The conduction band of MgTi(NiSb)2 lies approximately 0.22 eV above its valence band.

FeNiSb6 is a narrow-gap material with a band gap of 0.16 eV.

Nickel(II) phosphate (Ni3(PO4)2) has a band gap of approximately 4.74 eV.

The band gap of lutetium nickel borocarbide (LuNi2B2C) is 0 eV, as it is metallic.

The band gap of NiC2(SN)2 is around 2.5 eV.

What is the band gap of YNi5? It has none, as it is a metal.